Reported measurements

Q: What elastic constant C66 has been measured for LiAl(SiO3)2 (C2/c)?
A: 87.05 GPa.

Q: What elastic constant C66 has been measured for NbSi2 (P6422)?
A: 152.2 GPa.

Q: What elastic constant C66 has been measured for TeO2 (P43212, 303 K)?
A: 65.8 GPa.

Q: What elastic constant C66 has been measured for Mo5Si3 (I4/mcm)?
A: 140 GPa.

Task: give the experimental result for YNi2B2C (I4/mmm, 77 K).
Answer: elastic constant C66 140 GPa

Task: give the experimental result for MgSiO3 (Pbca).
Answer: elastic constant C66 79 GPa

Task: give the experimental result for Sr2RuO4 (I4/mmm, tetragonal layered perovskite, 4 K).
Answer: elastic constant C66 65.5 GPa

Q: What elastic constant C66 has been measured for Bi (R-3m, 290 K)?
A: 19.41 GPa.

Q: What elastic constant C66 has been measured for Mg0.8Li0.1Sc0.1SiO3 (Pbcn, 295 K)?
A: 67 GPa.

Q: What elastic constant C66 has been measured for Na0.968Ca0.032Al0.968Mg0.032Si2O6 (C2/c)?
A: 93 GPa.

Q: What elastic constant C66 has been measured for SnSe (Pnma)?
A: 20.5 GPa.

Task: give the experimental result for Sn (I41/amd).
Answer: elastic constant C66 23.8 GPa

Task: give the experimental result for Mo5SiB2 (I4/mcm).
Answer: elastic constant C66 143 GPa

Task: give the experimental result for LuPO4 (I41/amd).
Answer: elastic constant C66 21.7 GPa

Task: give the experimental result for MnAs (P63/mmc).
Answer: elastic constant C66 18.6 GPa

Task: give the experimental result for GaPO4 (P3121).
Answer: elastic constant C66 22.46 GPa